| Compound | Band gap (eV) |
|---|---|
| W2B | 0 |
| YBa2Cu3O6 | 1.7 |
| Ba2NiWO6 | 3.2 |
| BaTi(PO4)2 | 3.8 |
| Ba0.928Ca0.072Si2 | 1.17 |
| BaNi2P2 | 0 |